Another example is CuAl0.75Ga0.25O2, with a forbidden gap of around 3.17 eV.

Consider SrLaCuS3, which has a forbidden gap of around 1.86 eV.

What is the forbidden gap of Cu3ScS3? It is 1.86 eV.

For Cu2.07Zn1.06Ge0.86Si0.10Se4, the forbidden gap is 1.36 eV.